Kr ($E_g$ = 11.61 eV) is an insulator.

For KCa2Nb3O10, the band gap is 3.5 eV.

K6CdTe4 possesses a band gap of 2.51 eV.

Consider K2PtI6, which has a band gap of around 1.36 eV.

It takes 6.2 eV to lift an electron across the band gap of KI.

K2Na2Sn3S8 and KNb3O8 have band gaps of 2.38 and 3.7 eV, respectively.

What is the band gap of K2Au4CdS4? It is 2.79 eV.

KZn2BO3Cl2 exhibits a band gap of 6.39 eV.

It takes about 1.8 eV to lift an electron across the band gap of K7NbAs4.